HfS1.66Se0.34 is a semiconductor whose bandgap is approximately 1.73 eV. GeS0.63Se0.37 is known to have a bandgap of 1.42 eV. Zn₅CdSe₆ is characterized by a bandgap of about 2.43 eV. The bandgap of Ba₂YInSe₅ is 2.31 eV. It takes 2.05 eV to lift an electron across the bandgap of GaSe. The bandgap of BaHgSnSe₄ is approximately 1.98 eV.